| Compound | Band gap (eV) |
|---|---|
| LiNiO2 | 0.4 |
| NiNb3S6 | 0 |
| CeNi2Si2 | 0 |
| Ba2NiWO6 | 3.2 |
| Ni3TeO6 | 2.6 |
| EuNiGe3 | 0 |
| HoNiSb | 0.15 |
| MgTi(NiSb)2 | 0.22 |
| BaNi2P2 | 0 |
| Ce7Ni3 | 0 |